Measured properties

Experiment gives Fe2.875V0.125Ge (P63/mmc, hexagonal DO19, 5 K) a saturation moment per atom of 1.5 μB. Experiments find that CoFe2O4 (Fd-3m, cubic spinel, 5 K) has a saturation moment per atom of 0.56 μB.